AgCNO is known to have a gap of 4.0 eV.

The conduction band of Ag2ZnSiS4 lies 3.28 eV above its valence band.

AgCdAsS3 possesses a gap of about 2.2 eV.

What is the gap of Ag2SnTe3? It is 0.08 eV.

Ag2GeS3 and AgF2 have gaps of 1.98 and 2.2 eV, respectively.

Take the gap of Pb10Ag3Sb11S28 to be about 1.39 eV.

Ag has a gap of 0 eV. It is a metal.

AgPbBiTe3 (Eg = 0.28 eV) is a narrow-gap material.

AgSb0.3Bi2.7S5 (Eg = 0.6 eV) is a semiconductor.